Values from experiment

Cs3Bi2Br9 (P-3m1) by measurement -> unit cell a = 7.972 Å, c = 9.867 Å, 38.79 Å³ per atom
MnWO4 (P2/c) by measurement -> unit cell a = 4.824 Å, b = 5.75 Å, c = 4.99 Å
GaSbO4 (P42/mnm) by measurement -> unit cell a = 4.59 Å
LaMnO3 (Pnma) by measurement -> unit cell a = 5.703 Å, b = 7.695 Å, c = 5.533 Å, 12.14 Å³ per atom
Cd2As3I (Cc) by measurement -> unit cell a = 8.436 Å, b = 9.594 Å, c = 7.952 Å
Mn0.674Ni1.006In0.32 (Pm-3m, 295 K) by measurement -> unit cell a = 3.004 Å
BaAg5 (P6/mmm) by measurement -> unit cell a = 5.72 Å, c = 4.645 Å, 21.94 Å³ per atom
Na2SO4 (Fddd) by measurement -> unit cell a = 5.85 Å, b = 9.75 Å, c = 12.29 Å, 12.52 Å³ per atom
C14H14CuN4O6 (P-1, 200 K) by measurement -> unit cell 10.38 Å³ per atom
BaSiN2 (Cmce, 150 K) by measurement -> unit cell a = 5.605 Å, b = 11.361 Å, c = 7.585 Å
Ti2S (Pnnm) by measurement -> unit cell a = 11.35 Å, b = 14.06 Å, c = 3.32 Å, 14.72 Å³ per atom
EuI2 (Pnma, 293 K) by measurement -> unit cell a = 12.267 Å, b = 4.888 Å, c = 8.37 Å, 41.82 Å³ per atom